For ZrNi2Ga, the bandgap is zero. FeNiSb6 has a bandgap of 0.16 eV. Mo2NiB2 has no bandgap: it is a metal. NiTa2 is metallic, so its bandgap is 0 eV.